RuS1.95 (E_g = 1.36 eV) is a semiconductor. The band gap of Sm2Ti2S2O5 (2.0 eV) is narrower than that of Hg7InS6Cl5 (2.54 eV). The band gap in NaInS2 amounts to 2.3 eV. With a band gap of around 4.14 eV, MgAl2S4 is a wide-gap material. SnS1.6Se0.4 has a band gap of around 1.9 eV.